Bandgap
- Cs3Sb0.96Bi1.04Cl9: 2.83 eV
- CsPb2Cl0.93Br4.07: 3.88 eV